Li₂SrGeS₄ possesses a band gap of 3.75 eV. The band gap of Sr₃SiO is 0.84 eV.